| Compound | $E_g$ (eV) |
|---|---|
| Cu2ZnGeS4 (orthorhombic) | 2.1 |
| K2Zn3S4 | 3.7 |
| ZnTm2S4 | 3.6 |
| Cd0.9432Zn0.0568Te | 1.55 |